Measured properties

Measurements on Tb3In2Ga3O12 (Ia-3d, powder, 295 K) yield a unit cell of a = 12.627 Å.
By experiment, one obtains for Zn0.51Ga0.49N0.49O0.51 (P63mc) a unit cell of a = 3.224 Å, c = 5.206 Å.
By experiment, one obtains for ScCoGe (Pnma, powder) a unit cell of c = 7.078 Å.
By experiment, one obtains for NdInCu2 (Fm-3m) a unit cell of a = 6.736 Å.
By experiment, one obtains for Li2BeSiO4 (Pc) a unit cell of a = 4.702 Å.
By experiment, one obtains for SbIrC2O2F6 (P-4n2, 203 K) a unit cell of a = 12.852 Å, c = 9.529 Å, 16.39 Å³ per atom.
Measurements on Y2V2O7 (Fd-3m) yield a unit cell of a = 10.014 Å.
Measurements on CsAgH12C4S4N2O8 (C2/c) yield a unit cell of 11.93 Å³ per atom.
Measurements on SmCuAs2 (P4/nmm, powder) yield a unit cell of a = 3.944 Å.
By experiment, one obtains for Mn7SbAsO12 (Imma) a unit cell of a = 6.062 Å, b = 18.847 Å, c = 8.727 Å, 11.87 Å³ per atom.
By experiment, one obtains for H8WC2N2O3 (C2, 298 K) a unit cell of 9.46 Å³ per atom.
Measurements on Sr2Cu6P5 (I4/mmm, 293 K) yield a unit cell of a = 4.116 Å, c = 24.649 Å, 16.06 Å³ per atom.
Measurements on Ni (Fm-3m, nanostructure) yield a unit cell of a = 3.52 Å.
By experiment, one obtains for CsBC2F8 (P21/m) a unit cell of 15.45 Å³ per atom.
By experiment, one obtains for NaGa3P2H4O12 (P21/c) a unit cell of 9.72 Å³ per atom.
Measurements on CuH9C4IN (P21/c, 100 K) yield a unit cell of 11.05 Å³ per atom.
By experiment, one obtains for Nd2MgCu2 (P4/mbm) a unit cell of a = 7.783 Å, c = 3.84 Å, 23.26 Å³ per atom.
By experiment, one obtains for TaAgO3 (R3c) a unit cell of a = 5.528 Å, c = 13.716 Å, 12.10 Å³ per atom.
By experiment, one obtains for Li2ZnGe (F-43m) a unit cell of a = 6.114 Å, 14.28 Å³ per atom.
By experiment, one obtains for SrPt4As6 (C2/c) a unit cell of b = 8.321 Å.
By experiment, one obtains for H6C6Se (Pbcn, 90 K) a unit cell of a = 14.422 Å, b = 11.226 Å, c = 7.329 Å, 11.41 Å³ per atom.
Measurements on K2ThMo3O12 (C2/c, 293 K) yield a unit cell of 15.38 Å³ per atom.
Measurements on SrCu2(As0.84Sb0.16)2 (I4/mmm, ThCr2Si2-type tetragonal, 300 K) yield a unit cell of a = 4.294 Å, c = 10.319 Å.
Measurements on Cu2Zn0.6Co0.4SnS4 (I-4, film) yield a unit cell of a = 5.425 Å, c = 10.828 Å.